SrLiAl3N4
Bandgap: 4.7 eV

TiNi2Al
Bandgap: 0 eV

Cu1.1Al0.9Se1.9
Bandgap: 2.61 eV

Al2Pt
Bandgap: 0 eV

LAO
Bandgap: 5.6 eV

Y4AlSiNO8
Bandgap: 4.56 eV

AlAu4
Bandgap: 0 eV

triniobium aluminide (Nb3Al)
Bandgap: 0 eV

nickel aluminum oxide (NiAl2O4)
Bandgap: 3.34 eV

LaAl3Pd2
Bandgap: 0 eV